Table 1. Band gap of some solids
Material	$E_g$ (eV)
Ba2Cd(BO2)6	4.59
Ba2SnSe3F2	2.49
Ba2CoWO6	2.46
BaCdGeS4	2.58